The bandgap is 3.5 eV for CsNbWO6, 4.0 eV for Zn3WN4, 4.0 eV for zirconium tungstate, 0 eV for tungsten phosphide (WP), 3.17 eV for strontium nickel tungstate and 0 eV for W5SiB2.